Band gap
- CeGa2: 0 eV
- GaSe: 2.05 eV
- GaV4Se8: 0.17 eV
- Ga0.6In1.4Se3: 2.09 eV
- ZnGa2Te4: 1.35 eV
- BaGa2GeSe6: 2.22 eV
- Sm4GaSbS9: 2.23 eV
- Tl2InGaTe4: 0.88 eV
- AgGaO2 (β): 2.18 eV
- NdGa2: 0 eV